Values from experiment

Bi0.95Sr0.05FeO3 (R3c, nanostructure) by measurement -> unit cell a = 5.577 Å, c = 13.831 Å
ZnO (Fm-3m, powder, 298 K) by measurement -> unit cell a = 4.275 Å
La4MnS6O (P63mc) by measurement -> unit cell a = 9.477 Å, c = 6.825 Å, 22.12 Å³ per atom
Cs5Hg19 (I4/m) by measurement -> unit cell a = 11.803 Å, c = 10.814 Å, 31.39 Å³ per atom
C6H8O2N2S (P21/c, 150 K) by measurement -> unit cell 9.85 Å³ per atom
Ba2SnS4 (Pna21) by measurement -> unit cell a = 17.823 Å, b = 7.359 Å, c = 12.613 Å, 29.54 Å³ per atom
NaAlGe (P4/nmm, anti-PbFCl type, tetragonal) by measurement -> unit cell a = 4.163 Å, c = 7.415 Å
HgTe (F-43m) by measurement -> unit cell a = 6.46 Å
CrN (Fm-3m) by measurement -> unit cell a = 4.148 Å, 8.92 Å³ per atom
UO3 (Pm-3m) by measurement -> unit cell a = 4.146 Å, 17.82 Å³ per atom
BaCu5.61Ag0.39P2 (P4/mmm) by measurement -> unit cell a = 4.142 Å, c = 8.654 Å
C11H10N2 (P-1, 150 K) by measurement -> unit cell 9.81 Å³ per atom
ErCuAs2 (P4/nmm, powder) by measurement -> unit cell a = 3.865 Å
Li3ErN6O18 (P21/c) by measurement -> unit cell 12.43 Å³ per atom
BaBeF4 (Pnma) by measurement -> unit cell a = 8.73 Å, b = 5.65 Å, c = 6.613 Å, 13.59 Å³ per atom
EuZn2Sn2 (P4/nmm) by measurement -> unit cell a = 4.528 Å, c = 11.37 Å
CaSiSnO5 (C2/c) by measurement -> unit cell b = 8.895 Å
KNpCuS3 (Cmcm, 296 K) by measurement -> unit cell a = 3.962 Å, b = 13.862 Å, c = 10.234 Å
Mn7SiO12 (I41/acd) by measurement -> unit cell a = 9.427 Å, c = 18.695 Å, 10.38 Å³ per atom
LaGa3Pd2 (P6/mmm) by measurement -> unit cell a = 5.444 Å, c = 4.276 Å, 18.29 Å³ per atom
CePt5 (P6/mmm, polycrystal) by measurement -> unit cell a = 5.378 Å
K2PdBr0.73Cl3.27 (P4/mmm, 290 K) by measurement -> unit cell a = 7.148 Å, c = 4.17 Å
Ce2Sn2O7 (Fd-3m, powder, cubic pyrochlore, 300 K) by measurement -> unit cell a = 10.645 Å
Cu2V2O7 (Fdd2, ceramic, alpha, orthorhombic, 300 K) by measurement -> unit cell a = 20.692 Å, b = 8.413 Å, c = 6.451 Å
Mg2NbN3 (Fm-3m) by measurement -> unit cell a = 4.37 Å
Fe3C (Pnma) by measurement -> unit cell a = 5.047 Å, b = 6.738 Å, c = 4.511 Å, 9.59 Å³ per atom
BaSi2PbO6 (Cmcm, 296 K) by measurement -> unit cell a = 5.509 Å, b = 15.45 Å, c = 7.287 Å, 15.51 Å³ per atom
MoSSe (P3m1, film, 1 layer, 13 K) by measurement -> unit cell a = 3.25 Å
Ti0.667Nb0.667Ta0.667AlC (P63/mmc, 211 MAX phase, hexagonal) by measurement -> unit cell a = 3.078 Å, c = 13.843 Å
TePb (Fm-3m, 120 K) by measurement -> unit cell a = 6.438 Å, 33.36 Å³ per atom
PuSi2Au2 (I4/mmm) by measurement -> unit cell a = 4.251 Å, c = 10.195 Å, 18.42 Å³ per atom
Co3C7S2O7 (P-1) by measurement -> unit cell 17.64 Å³ per atom